{"formula": "Ba0.1Sr0.9MoO4 (I41/a)", "source": "measured", "unit cell": "c = 12.1 Å"}